CsTl0.84Cl3 is a semiconductor whose energy gap is 2.5 eV. For Cs2Sn0.5Ti0.5Br6, the energy gap is about 1.82 eV. The accepted value for the energy gap of CsAgCdS₂ is 2.42 eV. How wide is the energy gap in Cs3Bi2Br4.44I4.56? It's 2.13 eV. The accepted value for the energy gap of Cs2SnCl2.68Br3.32 is approximately 3.55 eV. Cs₂Hg₃S₄ has an energy gap of 2.81 eV.